Rb2HC3N3O3 is a wide-gap material whose energy gap is 4.96 eV.

RbV3Sb5 is metallic, so its energy gap is 0 eV.

For rubidium metavanadate, Eg = 3.1 eV.

The energy gap of rubidium antimonide is about 1.0 eV.